For Lu(FeGe)2, the gap is zero. YbAgGe is metallic, so its gap is 0 eV. The valence and conduction bands of Ge0.969Ga0.026Mo0.005O2 are separated by around 4.6 eV. With a gap of 1.58 eV, AgInGeSe4 is a semiconductor. CsSmGeSe4 is known to have a gap of 2.2 eV. ScGe2 is metallic, so its gap is 0 eV.